| composition | value [GPa], lab-measured |
|---|---|
| LiInSe2 (Pna21): Applied pressure (all-round compression, not biaxial strain) at which orthorhombic beta-NaFeO2-type LiInSe2 transforms to the cubic NaCl-type structure on raising the pressure | 4.2 |
| LaVO4 (I41/amd, nanostructure): Pressure beyond which zircon-type LaVO4 nanocrystals transform to the monazite structure under nominally hydrostatic compression (not biaxial strain); positive pressure is compressive | 5.9 |
| Cr2FeS4 (Fd-3m, powder): Approximate pressure at which the Fe2+ moments of spinel FeCr2S4 begin to collapse, together with metallization, under compression in a diamond anvil cell (not biaxial strain); from 7 to 10 GPa high-spin spinel, nonmagnetic spinel and a Cr3S4-type phase coexist | 7 |
| Sr3Fe2O5 (Immm, powder): Pressure at which Sr3Fe2O5 changes on compression from its ambient Immm structure to an Ammm structure, with the ladder blocks shifting so that the rock-salt SrO block becomes CsCl-type and the volume drops (uncertainty 2 GPa) | 30 |